lithium zinc thiophosphate
Bandgap: 3.38 eV

dilithium carbonate (Li2CO3)
Bandgap: 7.5 eV